| Crystal | Band-gap energy (eV) |
|---|---|
| TlSbSe2 | 0.82 |
| Tl3Bi3(PS4)4 | 1.88 |
| TlDyP2Se6 | 2.03 |
| Tl2CdGeSe4 | 1.71 |
| Tl2Au4S3 | 1.63 |
| TlGaSnSe4 | 1.95 |
| InTlSnS4 | 1.8 |
| Tl2Mo6Se6 | 0 |
| Tl3AsS4 | 1.8 |
| Tl2Hg3Te4 | 0.9 |